For NaInSnS4, $E_g$ = 2.4 eV. CdSnSCl2 possesses a gap of around 2.87 eV. Tl2Sn2S5 has a 1.17 eV gap. The gap is 3.25 eV in BaZnSnS4, against 1.6 eV in ZnSnP14. Another example is C16H22Cl6F2N2Sn, with a gap of 4.24 eV.